K2Ag2GeSe4 has a 2.0 eV band gap. The band gap of Mg2Ge0.8Si0.2 (0.71 eV) is narrower than that of GeS0.46Se0.54 (1.36 eV). Cadmium thiogermanate (Cd4GeS6) is characterized by a band gap of 2.52 eV. The band gap of Ta5Ge3 is 0 eV, as it is metallic. Gadolinium manganite has a band gap of approximately 1.2 eV.